NdBiTe (P4/nmm, powder, ZrSiS-type tetragonal, 300 K) was studied experimentally, and its unit cell equals a = 4.425 Å, c = 9.377 Å. As measured, FeSe (P4/nmm, 293 K) is found to have a unit cell of a = 3.772 Å, c = 5.522 Å, 19.65 Å³ per atom. As measured, RbLi7Ge8 (P63mc) is found to have a unit cell of a = 9.895 Å, c = 16.269 Å, 21.55 Å³ per atom. As measured, Ca2InTaO6 (P21/c, powder) is found to have a unit cell of a = 5.529 Å, b = 5.708 Å. As measured, ZnH8N4Cl2 (C2/m) is found to have a unit cell of 9.44 Å³ per atom. Ba3InRu2O9 (P63/mmc) was studied experimentally, and its unit cell equals a = 5.839 Å, c = 14.34 Å, 14.11 Å³ per atom. C7H7NNiO6 (P-1, 293 K) was studied experimentally, and its unit cell equals 9.69 Å³ per atom. As measured, BaGaB4H3O10 (P-1, 293 K) is found to have a unit cell of 10.69 Å³ per atom. C8H5O5Zn (P-1, 296 K) was studied experimentally, and its unit cell equals 10.15 Å³ per atom. As measured, H7CNO (Pbca, 4 K) is found to have a unit cell of a = 7.591 Å, b = 11.023 Å, c = 7.661 Å, 8.01 Å³ per atom. C7H12N2O3 (P-1, 173 K) was studied experimentally, and its unit cell equals 8.86 Å³ per atom. La5Ge4 (Pnma) was studied experimentally, and its unit cell equals a = 8.076 Å, b = 15.521 Å, c = 8.172 Å, 28.46 Å³ per atom. GdF3 (Pnma, powder, 295 K) was studied experimentally, and its unit cell equals a = 6.576 Å, b = 6.99 Å, c = 4.395 Å. As measured, ThSe2 (Pnma) is found to have a unit cell of a = 7.61 Å, b = 4.42 Å, c = 9.064 Å, 25.41 Å³ per atom. As measured, K3Na8MgS6N2O36 (R-3) is found to have a unit cell of a = 10.905 Å, c = 24.395 Å, 14.96 Å³ per atom. As measured, AgSnF6 (P-1) is found to have a unit cell of 14.73 Å³ per atom. As measured, V1.13Se0.72Te1.28 (P-3m1) is found to have a unit cell of a = 3.626 Å, c = 6.29 Å. As measured, La3LuSe6 (Pnnm, 193 K) is found to have a unit cell of a = 14.62 Å, b = 17.574 Å, c = 4.154 Å, 26.68 Å³ per atom. As measured, YbGa4 (C2/m, 293 K) is found to have a unit cell of 19.96 Å³ per atom. As measured, ZrCuSiAs (P4/nmm, powder) is found to have a unit cell of a = 3.661 Å, c = 9.604 Å. Rb2WO4 (C2/m) was studied experimentally, and its unit cell equals 20.38 Å³ per atom. ZnSc2S0.4Se3.6 (Fd-3m) was studied experimentally, and its unit cell equals a = 10.86 Å. H3C5I2N (Fmm2, 148 K) was studied experimentally, and its unit cell equals a = 6.804 Å, b = 17.011 Å, c = 6.196 Å, 16.30 Å³ per atom. MnTiO3 (R-3, powder) was studied experimentally, and its unit cell equals a = 5.139 Å, c = 14.286 Å. As measured, SrTi0.998Nb0.002O3 (Pm-3m, 297 K) is found to have a unit cell of a = 3.905 Å. As measured, Tm2Ni2Sn (P4/mbm) is found to have a unit cell of c = 3.628 Å. As measured, C20H20F6O4PS12 (P-1, 293 K) is found to have a unit cell of a = 5.781 Å, b = 9.22 Å, c = 15.784 Å. TlH3C6Cl2O (P21/c, 100 K) was studied experimentally, and its unit cell equals 14.44 Å³ per atom. TiSe (Pnma) was studied experimentally, and its unit cell equals a = 6.462 Å, b = 3.494 Å, c = 6.222 Å. As measured, Sr2Sb2O7 (Imma, powder) is found to have a unit cell of a = 7.456 Å, b = 10.371 Å, c = 7.686 Å. As measured, SrTiO3 (Pm-3m, film) is found to have a unit cell of a = 3.916 Å. K2NaSc0.987Mn0.013F6 (Fm-3m) was studied experimentally, and its unit cell equals a = 8.485 Å.